NaBiTe2 (Fm-3m, 300 K) by measurement -> thermal conductivity 0.64 W/(m K)
BaSi2 (Pnma, polycrystal, 295 K) by measurement -> thermal conductivity 1.38 W/(m K)
BaGa2GeSe6 (R3, in the basal plane, 298 K) by measurement -> thermal conductivity 0.63 W/(m K)
Se (P3221, along c, 300 K) by measurement -> thermal conductivity 4.52 W/(m K)
TiS2 (P-3m1, polycrystal, subtracted, 300 K) by measurement -> thermal conductivity 2.3 W/(m K)
SrTiO3 (Pm-3m, 295 K) by measurement -> thermal conductivity 10 W/(m K)
In0.08Ga0.92N (P63mc, film, 229 nm, 295 K) by measurement -> thermal conductivity 24 W/(m K)
CoCu2SnS2Se2 (I-42m, 97% dense, 298 K) by measurement -> thermal conductivity 2.2 W/(m K)
Dy2SiO5 (C2/c, polycrystal, 295 K) by measurement -> thermal conductivity 1.9 W/(m K)
Cu0.01Bi2Te2S (R-3m, subtracted, 295 K) by measurement -> thermal conductivity 0.89 W/(m K)
Mg0.9Zn0.1O (Fm-3m, 83% dense, 295 K) by measurement -> thermal conductivity 8.136 W/(m K)
Pb0.7Sn0.3Te0.4Se0.6 (Fm-3m, subtracted, 295 K) by measurement -> thermal conductivity 0.55 W/(m K)
KSbS2 (C2/c, 300 K) by measurement -> thermal conductivity 1.58 W/(m K)
Pb0.6Sn0.4Te0.1Se0.9 (Fm-3m, subtracted, 295 K) by measurement -> thermal conductivity 0.6 W/(m K)
ZnO (P63mc, along c, 295 K) by measurement -> thermal conductivity 55 W/(m K)
TlBr (Pm-3m, 300 K) by measurement -> thermal conductivity 0.58 W/(m K)
BaTiS3 (P63mc, in the basal plane, 295 K) by measurement -> thermal conductivity 0.39 W/(m K)
LuAuSn (F-43m, polycrystal, subtracted, 300 K) by measurement -> thermal conductivity 9 W/(m K)
BaBiO3 (C2/m, 295 K) by measurement -> thermal conductivity 1.6 W/(m K)
CuCrO2 (R-3m, polycrystal, 300 K) by measurement -> thermal conductivity 5.5 W/(m K)
SiC (F-43m, 3-layer polytype, 295 K) by measurement -> thermal conductivity 500 W/(m K)
MoS2 (P63/mmc, along c, 295 K) by measurement -> thermal conductivity 4.75 W/(m K)
CuCr1.2Sn0.8S4 (Fd-3m, 96.93% dense, 323 K) by measurement -> thermal conductivity 1.35 W/(m K)
AgGaS2 (I-42d, along c, 300 K) by measurement -> thermal conductivity 1.4 W/(m K)